The accepted value for the bandgap of K₇TaAs₄ is 1.8 eV.

Ga0.878In0.122As0.113Sb0.887 is a semiconductor whose bandgap is 0.58 eV.

The accepted value for the bandgap of InAs is about 0.36 eV.

Take the bandgap of SiAs to be 1.45 eV.

Nb₂AsC is a metallic conductor, and has no bandgap.

Another example is GaP0.2As0.8, with a bandgap of approximately 1.65 eV.

Take the bandgap of Th₃As₄ to be 0.43 eV.

With a bandgap of 1.7 eV, ZnSiAs₂ is a semiconductor.

As0.41P0.59 exhibits a bandgap of around 0.19 eV.

The valence and conduction bands of Ar are separated by around 14.2 eV.